Some typical values of the gap are 4.0 eV for SrSn0.8Al0.2O3, 3.44 eV for dizinc titanate, 3.21 eV for silver tungstate (Ag2WO4), 4.0 eV for terbium tantalate (TbTaO4), 1.07 eV for BiCuSO, 1.5 eV for BiAgOS, 4.3 eV for calcium pyroniobate (Ca2Nb2O7), 3.55 eV for BaNb2P2O11, 3.14 eV for sodium nitrite and 1.93 eV for SrBi2O6.